## YCrO3 (Pnma, ceramic, orthorhombic perovskite (GdFeO3 type), 300 to 900 K)
Measured results
linear thermal expansion coefficient: 6.1 10⁻⁶/K

## Si(NiO2)2 (Pnma, along b, 298 to 1173 K)
Measured results
linear thermal expansion coefficient: 11.1 10⁻⁶/K

## HfV2 (Fd-3m, cubic Laves phase, 295 K)
Measured results
linear thermal expansion coefficient: 9.9 10⁻⁶/K

## Ru (P63/mmc, polycrystal, 298 K)
Measured results
linear thermal expansion coefficient: 6.4 10⁻⁶/K